Experimental results

- Al4C3 (R-3m, optical absorption): band gap (measured) 2.3 eV
- BiPO4 (P21/c, powder, diffuse reflectance): band gap (measured) 4.5 eV
- Bi4Ti3O12 (Aea2, film, Aurivillius layered, pseudo-orthorhombic, spectroscopic ellipsometry, 300 K): band gap (measured) 3.5 eV
- Zn0.49Cd0.51Te (F-43m, film, exciton photoluminescence plus binding energy, 4.5 K): band gap (measured) 2.0 eV
- SiC (R3m, 21-layer polytype, optical): band gap (measured) 2.9 eV
- In0.35Ga0.65P (F-43m, band-edge emission peak, 300 K): band gap (measured) 2.1 eV
- ZnFe4CoO8 (Fd-3m, diffuse reflectance): band gap (measured) 1.3 eV
- CuBiSeO (P4/nmm, nanostructure, 4 layers, (001) face, diffuse reflectance, 295 K): band gap (measured) 0.9 eV
- RbCuTeS3 (P21/c): band gap (measured) 1.9 eV
- GeSe (Pnma, film, orthorhombic alpha-GeSe, temperature-dependent optical absorption, 0 K): band gap (measured) 1.3 eV
- Ga2O3 (C2/m, monoclinic beta, polarised optical transmission, along c): band gap (measured) 4.6 eV
- Ba2As2Se5 (P21, powder, monoclinic Ba2As2Se5 type, diffuse reflectance): band gap (measured) 1.4 eV
- Cd0.975Ni0.025S (F-43m, nanostructure, diffuse reflectance edge): band gap (measured) 2.5 eV
- Zn1.5Cd1.5P2 (P42/nmc, film, 300 K): band gap (measured) 1.1 eV
- Mg3Sb1.5Bi0.5 (P-3m1, trigonal La2O3-type, FTIR spectroscopy with Kramers-Kronig analysis, 300 K): band gap (measured) 0.3 eV
- AlN (P63mc, wurtzite, optical reflectance plus estimated exciton binding energy, 1.7 K): band gap (measured) 6.1 eV